Cs2NaInCl6 is a wide-gap material. Its band gap is about 4.9 eV. How wide is the band gap in CsAl0.33W1.67O6? It's 3.5 eV.